Na₆CdS₄
Band gap: 2.92 eV

Hg₃AsS₄Br
Band gap: 2.43 eV

CsGaSnS₄
Band gap: 3.02 eV

NaAsS₂
Band gap: 2.23 eV

(K₃I)SmB₁₂(GaS₄)₃
Band gap: 2.35 eV

Ba3In2O5Cu2S0.5Se1.5
Band gap: 1.44 eV

NaSn0.5Mn0.5S2
Band gap: 0.7 eV

CuHgSCl
Band gap: 1.52 eV

Yb₂S₃
Band gap: 2.38 eV

Li₂BaGeS₄
Band gap: 3.66 eV